CrSBr (Pmmn, roughly, by inelastic neutron scattering, on single crystals) | measured | highest magnon energy 45 meV